| Crystal | E_g (eV) |
|---|---|
| RbTb₂CuSe₄ | 1.62 |
| Cu₃TbS₃ | 1.62 |